PdTe
Energy gap: 0 eV

Pd5Te
Energy gap: 0 eV

PdSSe
Energy gap: 0.65 eV

LiPd2Ge
Energy gap: 0 eV

SrPd2Bi2
Energy gap: 0 eV

YbPd2Sn
Energy gap: 0 eV